Energy gap
- SrCuO2: 1.42 eV
- Li2SrSnS4: 3.1 eV
- Sr(ZnGe)2: 0 eV
- Ba0.4Sr0.6Nb2O6: 3.35 eV
- Sr2MnGe2OS6: 3.2 eV
- SrY2S4: 3.1 eV
- SrSnO3: 4.16 eV
- SrZnSnSe4: 2.14 eV
- SrHgSnS4: 2.72 eV
- SrSe: 3.81 eV